The energy gap is 5.87 eV in Gd3Al5O12, against 5.3 eV in Gd2O3. For Li3GaP2, the energy gap is 2.18 eV. Ga0.938In0.062As0.059Sb0.941 is characterized by an energy gap of 0.64 eV.